For gallium fluoride, the band gap is 9.8 eV.

Nb3O7F is a wide-gap material whose band gap is 3.39 eV.

The band gap of aluminum fluoride (AlF3) is 11.0 eV.

The accepted value for the band gap of manganese difluoride (MnF2) is 9.0 eV.

Zinc hydroxyfluoride (Zn(OH)F) possesses a band gap of around 3.6 eV.

The band gap in C16H22Cl6F2N2Sn amounts to 4.24 eV.